The bandgap of Ce2Ge5Rh3 is 0 eV, as it is metallic.

The bandgap of ScRh2 is 0 eV, as it is metallic.

The accepted value for the bandgap of RhI3 is 1.2 eV.

The conduction band of NaRhO2 lies about 1.8 eV above its valence band.